Cesium copper tribromide (CsCuBr₃)'s band gap is 1.8 eV.

Consider caesium titanium bromide, which has a band gap of approximately 1.8 eV.

Cesium nonachlorodibismuthate has a band gap of around 3.28 eV.

Consider CsSbS₆, which has a band gap of 2.25 eV.